LiGaO2 has a band gap of 5.6 eV.

Li2SnS3 is a semiconductor whose band gap is around 2.38 eV.

LiTaO3 is characterized by a band gap of 4.7 eV.

Take the band gap of LiIn2CuSe4 to be approximately 1.5 eV.

Li2CdGeS4 (Eg = 3.15 eV) is a wide-gap material.

LiBr possesses a band gap of approximately 7.6 eV.